Cadmium germanium arsenide is characterized by a band gap of approximately 0.53 eV. Consider K2Au4CdS4, which has a band gap of 2.79 eV. What is the band gap of Cd0.9716Zn0.0284Te? It is 1.53 eV. The conduction band of ZnCd3O4 lies about 2.8 eV above its valence band. Cd3In2Te6 is a semiconductor whose band gap is around 1.16 eV. The band gap is 2.43 eV in Zn5CdSe6, against 2.41 eV in Cd2Hg2Br2S2. The band gap in cadmium pyrotantalate amounts to around 3.35 eV. For EuCdGeSe4, E_g = 2.25 eV. Another example is LiCdP, with a band gap of 1.3 eV.